KCeSiS4 possesses a band gap of 2.68 eV. K4Hf3Se14 has a band gap of 2.02 eV. K(NiSe)2 has no band gap: it is a metal. Eg(K3Li2Nb5O15) = 3.2 eV. The band gap in K2Mg0.5Zn2.5Se4 amounts to approximately 3.06 eV. Take the band gap of K2Cd2Te3 to be approximately 1.93 eV.